Experimental results

Q: What unit cell has been measured for SmPd2Al3 (P6/mmm, 20 K)?
A: a = 5.397 Å, c = 4.199 Å.

Q: What unit cell has been measured for H4C3O2 (P-1, 150 K)?
A: 9.30 Å³ per atom.

Q: What unit cell has been measured for Dy3Sc2Al3O12 (Ia-3d, powder, 295 K)?
A: a = 12.359 Å.

Task: give the experimental result for Li2H2SO5 (P21).
Answer: unit cell 10.33 Å³ per atom

Task: give the experimental result for KCu3AgMo4O16 (P21/c).
Answer: unit cell 14.58 Å³ per atom

Q: What unit cell has been measured for Mn1.1Fe0.9P0.5As0.4Ge0.1 (P-62m, hexagonal Fe2P-type, 298 K)?
A: a = 6.223 Å, c = 3.427 Å.

Task: give the experimental result for CsHo2Ag3Te5 (Cmcm, 293 K).
Answer: unit cell a = 4.523 Å, b = 16.299 Å, c = 18.455 Å, 30.92 Å³ per atom

Q: What unit cell has been measured for Cs2Ti0.57Sn0.43I6 (Fm-3m)?
A: a = 11.537 Å.

Task: give the experimental result for Al (Fm-3m, fcc).
Answer: unit cell a = 4.05 Å

Q: What unit cell has been measured for LaFeO3 (Pnma, powder)?
A: a = 5.564 Å, b = 7.852 Å, c = 5.554 Å.

Task: give the experimental result for NaGdS2 (R-3m).
Answer: unit cell a = 4.019 Å, c = 19.958 Å, 23.27 Å³ per atom

Task: give the experimental result for Ag2Mo2O7 (P-1, 150 K).
Answer: unit cell a = 6.091 Å, b = 7.459 Å, c = 7.667 Å